Pd3Bi2Se2 is a metallic conductor, and has no band gap.

AsPd5 is a metallic conductor, and has no band gap.

The accepted value for the band gap of ScPdSb is approximately 0.23 eV.

GdPdBi's band gap is approximately 0.08 eV.